Ga0.25Al0.75As is a semiconductor whose bandgap is 2.0 eV.

Cu1.1Al0.9Se1.9 is a semiconductor with a bandgap of 2.61 eV.

Ta4AlC3 is a metal ($E_g$ = 0 eV).

NpAl2 is a metal ($E_g$ = 0 eV).